Table 3. Bandgap of some solids
Material	Eg (eV)
Sr(SbO₃)₂	5.0
Al0.2Ga0.8Sb	0.94